SmMo6Se8 has no bandgap: it is a metal.

For Mo0.5Tc0.5, the bandgap is zero.

PrMo6Se8 is a metal, with no bandgap.

It takes 4.25 eV to lift an electron across the bandgap of Pb2MoO5.

MnV2O6 is a semiconductor with a bandgap of 1.31 eV.

Eg(Mn0.47Zn0.53SiN2) = 3.8 eV.